| Material | Bandgap (eV) |
|---|---|
| LiAsSe2 | 1.06 |
| AgAsS2 | 2.08 |
| silver orthothioarsenite | 2.0 |
| iron monoarsenide | 0 |
| Li0.2Na0.8AsSe2 | 1.57 |
| rhodium diarsenide | 1.15 |
| NbSiAs | 0 |
| KSnAs | 0.65 |
| Ga0.917In0.083As0.079Sb0.921 | 0.62 |
| NaAsS2 | 2.23 |